| Crystal | Band gap (eV) |
|---|---|
| Cd2Os2O7 | 0.08 |
| Co(SbO3)2 | 1.82 |
| Al0.2Ga1.8O3 | 4.79 |
| Lu2NiMnO6 | 1.56 |
| B2O3 | 9.0 |
| LaTaON2 | 2.0 |